Some typical values of the energy gap are 0 eV for UCoGa5, 0 eV for Co2Sc, 0 eV for Ti4Co2O, 0 eV for CoGe, 3.22 eV for CoTa2O6, 0.43 eV for CoP3, 0 eV for Co2MnGa, 0 eV for PtCo, 0 eV for Co and 3.7 eV for Co(IO3)2.